Se (hexagonal) has a bandgap of 1.8 eV. For Cs₂Ga₂Se₅, the bandgap is 2.08 eV. BaCuSeF is a semiconductor whose bandgap is 3.0 eV. SrGeOSe₂ has a 3.16 eV bandgap. KAg₃Se₂ (Eg = 1.0 eV) is a semiconductor. For lead hexaselenohypodiphosphate, Eg = 1.88 eV.